Table 2. Gap of some solids
Material	Eg (eV)
EuCdGeS₄	2.5
IrS₂	0.9
Mo₆S₃Br₆	1.64
Ni₃Bi₂S₂	0
Cu₂Sn₃S₇	0.93
ScCuS₂	2.05
BaZnSnS₄	3.25
YbS	1.0
PdS	1.6
LiCu₃TiS₄	2.23